Na3C3N3O3
Band gap: 5.06 eV

Na2BaSnS4
Band gap: 3.27 eV